Values from experiment

composition & method & formation enthalpy [kJ/mol] \\
\hline
GdF3 (Pnma, 298.15 K) & experiment & -1700 \\
LaZn13 (Fm-3c, give or take 0.023, at 298 K, by solution calorimetry in tin) & experiment & -277 \\
NaClO4 (Cmcm, at 298 K, by solution calorimetry) & experiment & -383 \\
BaZrO3 (Pm-3m, powder, cubic perovskite, 298.15 K) & experiment & -1780 \\
NaNbO3 (Pbcm, powder, orthorhombic perovskite, 298 K) & experiment & -1300 \\
CaMoO4 (I41/a, 298 K) & experiment & -1550 \\
AuPb3 (I-42m, 298 K) & experiment & -6.4 \\
FeCO3 (R-3c, powder, calcite structure, 298 K) & experiment & -751 \\
Cu12Sb4S13 (I-43m, powder, 298 K) & experiment & -930 \\
MnF2 (P42/mnm, powder, 298.15 K) & experiment & -855 \\
K2MoO4 (C2/m, 298.15 K) & experiment & -1500 \\
TaPd3 (I4/mmm) & experiment & -144 \\
LaZn5 (P6/mmm, powder, 298 K) & experiment & -188 \\
CuSbSe2 (Pnma, powder, 298 K) & experiment & -98 \\
TbN (Fm-3m, powder, 298 K) & experiment & -350 \\
SbI3 (R-3, at 298 K) & experiment & -100 \\